Reported measurements

| composition | saturation moment per atom [μB], experimental |
|---|---|
| BiMnO3 (C2/c, ceramic, monoclinic distorted perovskite, 5 K) | 0.72 |
| Mn2CoSb (F-43m, polycrystal, 5 K) | 0.98 |
| Fe3Sn (P63/mmc, 2 K) | 1.7 |
| Fe2.625V0.375Ge (Fm-3m, cubic L21 Heusler, 5 K) | 0.795 |
| Sc0.65Nb0.35Fe2 (P63/mmc, 4 K) | 0.5733 |
| USi3Ir (I4mm, along c, 2 K) | 0.132 |
| LuFe5.8Ga6.2 (I4/mmm) | 0.8154 |
| PrScGe (I4/mmm, polycrystal, 2 K) | 0.7833 |
| Y2Fe17 (R-3m, powder, 4.2 K) | 1.768 |
| Y2Ni7 (R-3m, 3-layer polytype, polycrystal, 5 K) | 0.06244 |
| Fe2NiAl (F-43m, inverse Heusler, Hg2CuTi type) | 1.115 |
| MnCr2O4 (Fd-3m) | 0.1714 |